Experimental results

Q: What unit cell has been measured for UBi2 (P4/nmm, powder)?
A: a = 4.445 Å, c = 8.908 Å.

Task: give the experimental result for Rb3Nb6SBr17 (C2/c).
Answer: unit cell 28.09 Å³ per atom

Task: give the experimental result for VCu13Ge3S16 (P-43n, 293 K).
Answer: unit cell a = 10.585 Å, 17.97 Å³ per atom

Task: give the experimental result for LuH9C5N2O8 (C2221, 293 K).
Answer: unit cell a = 6.617 Å, b = 18.2 Å, c = 8.378 Å, 10.09 Å³ per atom

Q: What unit cell has been measured for K3YV2O8 (P-3m1, 293 K)?
A: a = 5.889 Å, c = 7.63 Å, 16.37 Å³ per atom.

Q: What unit cell has been measured for SbSeBr (Pnma, film)?
A: a = 8.321 Å, b = 4.017 Å, c = 10.23 Å.

Task: give the experimental result for LuAlSi (Cmcm, 295 K).
Answer: unit cell a = 3.961 Å, b = 10.047 Å, c = 5.61 Å

Task: give the experimental result for NbPt3 (Pmmn).
Answer: unit cell c = 4.873 Å